What is the gap of Ce2O3? It is 2.4 eV. CeORuP is a metal (E_g = 0 eV). CeRuSi3 is a metal (E_g = 0 eV). The gap of CdGaInS4 is approximately 2.58 eV.